Some typical values of the forbidden gap are 0.84 eV for KBiSe2 (alloy) and 2.47 eV for Cs3Bi0.96Sb1.04Br9.